LuPO4
Forbidden gap: 8.27 eV

MgBr2
Forbidden gap: 8.2 eV

MgAl2S4
Forbidden gap: 4.14 eV

MgYb2S4
Forbidden gap: 2.5 eV

MgTe
Forbidden gap: 3.5 eV

Cu2MgSn3S8
Forbidden gap: 1.65 eV

Cd0.45Mg0.55Se
Forbidden gap: 2.82 eV

Mg0.457Mn0.543SiN2
Forbidden gap: 3.6 eV

SrMg3SiN4
Forbidden gap: 3.9 eV

MgZn2
Forbidden gap: 0 eV